Fe2B2O5 is known to have a band gap of around 3.6 eV.

What is the band gap of AlSnBO4? It is around 3.73 eV.